Band gap
- BiSnSbO6: 2.83 eV
- NGO: 3.8 eV
- K2Pb3C3O9F2: 4.32 eV
- Li0.062Ni0.938O: 3.89 eV
- BiOBr0.875I0.125: 2.0 eV
- silver(I) sulfite (Ag2SO3): 3.31 eV